Ag0.5Ga0.5Ge0.5Se2
Band gap: 1.86 eV

LiGaSe2
Band gap: 3.57 eV

Lu3Ga5O12
Band gap: 5.53 eV

GaTe
Band gap: 1.66 eV